Experimental results

composition & method & unit cell \\
\hline
ThPt4Ge12 (Im-3, powder, 300 K) & experiment & a = 8.59 Å \\